The band gap of H2O is 7.4 eV.

Another example is BaSrZnWO6, with a band gap of 3.5 eV.

For Sb4Br2O5, the band gap is 3.4 eV.

Consider Mn3TeO6, which has a band gap of 2.6 eV.